Band gap
- silver gallium ditelluride: 1.32 eV
- lithium gallium nitride (Li3GaN2): 4.15 eV
- PtGa2: 0 eV
- Li0.6Ag0.4GaS2: 3.4 eV
- Ga4SnS7: 3.1 eV
- Ga2SnTa5: 0 eV